Ge10Rh4Y5 has an energy gap of 0 eV. It is a metal. U3Sb4Rh3 is metallic, so its energy gap is 0 eV. Rh17S15 has no energy gap: it is a metal. RhGe4 has an energy gap of 0 eV. It is a metal.